Measurements on P2O5 (Fdd2) yield a unit cell of a = 8.115 Å, b = 16.314 Å, c = 5.265 Å, 12.45 Å³ per atom.
By experiment, one obtains for K2Mn2S3O12 (P212121) a unit cell of a = 10.048 Å, b = 10.081 Å, c = 10.108 Å, 13.47 Å³ per atom.
By experiment, one obtains for SrCu0.995Co0.005O2 (Cmcm) a unit cell of a = 3.571 Å, b = 16.322 Å, c = 3.909 Å.
Measurements on Na1.01Al0.98Si0.99Ga0.014 (P4/nmm, 301 K) yield a unit cell of a = 4.122 Å, c = 7.363 Å.
Measurements on Ca2Nb2O7 (P21) yield a unit cell of a = 13.36 Å, b = 5.5 Å, c = 7.7 Å.
By experiment, one obtains for Li2CuP (P-3m1) a unit cell of c = 7.724 Å.
By experiment, one obtains for DyNiBi (F-43m, polycrystal) a unit cell of a = 6.41 Å.
Measurements on Sr2YbRuO6 (P21/c, powder, monoclinic ordered double perovskite, P112_1/n setting, 2 K) yield a unit cell of a = 5.731 Å.